Table 4. Band gap of some solids
Material	$E_g$ (eV)
Cu₂BaGeS₄	2.49
Ba0.75Sr1.25ZnWO6	3.58